Table 5. Energy gap of some solids
Material	Eg (eV)
LiAsSe₂	1.06
barium triselenide (BaSe₃)	1.6